LuAl3 is a metal, with no band gap. LuPd2Si2 is metallic, so its band gap is 0 eV. Ir2Lu is a metal, with no band gap. For LuMnO3, E_g = 1.1 eV. The band gap of Lu0.5Ho0.5VO4 is 3.68 eV. For Ir4Lu5Si10, the band gap is zero. E_g(Lu2SiO5) = 6.6 eV. Ge10Lu5Rh4 has no band gap: it is a metal. It takes 1.6 eV to lift an electron across the band gap of LuN. LuGe2 is a metal (E_g = 0 eV).